YbFeO₃ is a semiconductor whose band gap is 2.1 eV. The valence and conduction bands of Y₃Fe₅O₁₂ are separated by 2.8 eV. Fe₃Sc₂Si₅ is metallic, so its band gap is 0 eV. FeB has no band gap: it is a metal. For Fe1.4Ga0.6O3, the band gap is approximately 2.46 eV. Fe₂Mo₃O₈ exhibits a band gap of about 1.0 eV. CrFeO₃ is a semiconductor whose band gap is 1.67 eV. The band gap of CeFe₂Al₁₀ is approximately 0.06 eV. The accepted value for the band gap of FeNbO₄ is 2.05 eV. What is the band gap of CaFe₄Sb₁₂? It has none, as it is a metal.